| Compound | Energy gap (eV) |
|---|---|
| EuV2BiO8 | 2.64 |
| europium(II,III) sulfide | 1.7 |